For V6C5, the band gap is zero.

RbPbCO3F has a 4.1 eV band gap.

For Y2C2Br2, the band gap is zero.

K2Pb3C3O9F2 exhibits a band gap of 4.32 eV.